Measured properties

InGaN2 (P63mc, film): Rise of the optical absorption edge (band gap) with hydrostatic pressure up to 10 GPa, dE/dp; positive means the gap widens. Approximate value for InGaN epilayers with about 40% indium on the cation sites (In0.4Ga0.6N) by measurement -> value 30 meV/GPa